| Material | $E_g$ (eV) |
|---|---|
| V3Ni | 0 |
| Ti0.9375V0.0625O2 | 2.91 |
| VI3 | 0.7 |
| FeVO4 | 2.1 |